NaVO3
Band gap: 3.1 eV

Ba3(VO4)2
Band gap: 3.8 eV

V2GeN
Band gap: 0 eV

V3Re7
Band gap: 0 eV